CeFe9Si4 is a metallic conductor, and has no band gap. CeVO4's band gap is 1.8 eV. CeAgSb2 is a metal, with no band gap. CeAlPd has no band gap: it is a metal. What is the band gap of CeNiIn4? It has none, as it is a metal. The band gap of CeFeGe3 is 0 eV, as it is metallic. CsCuCe2S6 is a semiconductor with a band gap of 2.0 eV. The band gap of CeSn3 is 0 eV, as it is metallic. With a band gap of about 0.6 eV, CeSbSe2O is a semiconductor. Ce3Sb4Au3 possesses a band gap of about 0.07 eV.